Measured properties

- C9H9BrO3 (P21, 298 K): unit cell (experimental) 11.11 Å³ per atom
- MnCu2GeS4 (Pmn21, polycrystal): unit cell (experimental) a = 7.616 Å, b = 6.513 Å, c = 6.23 Å